Table 7. Band gap of some solids
Material	$E_g$ (eV)
Li2SrSnS4	3.1
Fe2SiS4	1.54
InCuSeS	1.2
SnS0.83Se1.17	1.53